The band gap is 1.6 eV for LaYbS₃, 1.35 eV for YbSe, 0 eV for YbAs, 0 eV for YbAl₃, 0 eV for YbGa₅Co, 0 eV for YbFe₄Sb₁₂, 1.0 eV for YbS, 4.5 eV for NaYbO₂, 0 eV for YbZnSn and 0.3 eV for YbB₆.